TlInTe2 is known to have a band gap of 0.86 eV. For Tl2S, the band gap is around 1.2 eV. TlSbSe2 is a semiconductor. Its band gap is 0.82 eV. The band gap in AgTlSe2 amounts to about 0.72 eV. The accepted value for the band gap of TlGaSnSe4 is 1.95 eV. What is the band gap of Tl4SiS4? It is approximately 2.2 eV. K8Na3Tl13 is a metallic conductor, and has no band gap. It takes 1.7 eV to lift an electron across the band gap of Tl2GeSe3. PtTl2 has no band gap: it is a metal. Tl3PS4 is a semiconductor with a band gap of approximately 2.2 eV.